Laboratory data

## AuSn4 (Ccce, along c, 298 K)
Measured results
linear thermal expansion coefficient: 22.92 10⁻⁶/K

## FeSiO3 (Pbca, powder, along a, 293 to 901 K)
Measured results
linear thermal expansion coefficient: 10.1 10⁻⁶/K

## Dy (P63/mmc, polycrystal, 295 K)
Measured results
linear thermal expansion coefficient: 9.9 10⁻⁶/K

## Na3H(SO4)2 (P21/c, powder, along a, 298 to 523 K)
Measured results
linear thermal expansion coefficient: 16 10⁻⁶/K

## CsSrBr3 (Pnma, powder, orthorhombic perovskite, 300 K)
Measured results
linear thermal expansion coefficient: 44 10⁻⁶/K

## Tb3Ga5O12 (Ia-3d, 298 to 773 K)
Measured results
linear thermal expansion coefficient: 8.48 10⁻⁶/K

## HfSiO4 (I41/amd, 298 to 1573 K)
Measured results
linear thermal expansion coefficient: 3.6 10⁻⁶/K

## Co0.8Ni0.2Zr2 (I4/mcm, along c, 303 to 573 K)
Measured results
linear thermal expansion coefficient: -4.6 10⁻⁶/K

## La3Ni2O6.95 (Cmcm, 348 to 1173 K)
Measured results
linear thermal expansion coefficient: 13.2 10⁻⁶/K

## GdVO4 (I41/amd, powder, in the basal plane, 303 to 1173 K)
Measured results
linear thermal expansion coefficient: 4.05 10⁻⁶/K

## Al2SiO5 (Pnma, along c, 298 to 1273 K)
Measured results
linear thermal expansion coefficient: 2.1 10⁻⁶/K

## CrPbO4 (P21/c, powder, along b, 275 K)
Measured results
linear thermal expansion coefficient: 15.77 10⁻⁶/K